| compound | value [degC], measured |
|---|---|
| BiPd (Cmc21): Temperature of the polymorphic transition of BiPd between the monoclinic P21 form (alpha, stable below it) and the orthorhombic Cmc21 form (beta, stable above it) | 210 |
| ZrO2 (P21/c, powder): Temperature at which monoclinic ZrO2 with 10% of its Zr replaced by Ce starts to turn tetragonal on heating (austenite start of the martensitic transition, approximate) | 380 |